{"formula": "Zr0.68Ti0.32N (Fm-3m, film)", "source": "lab-measured", "plasma energy [eV]": 7.6}
{"formula": "TiN (Fm-3m, film)", "source": "lab-measured", "plasma energy [eV]": 6.9}